Na0.35K0.65AsSe2
Band gap: 2.01 eV

niobium diselenide (NbSe2)
Band gap: 0 eV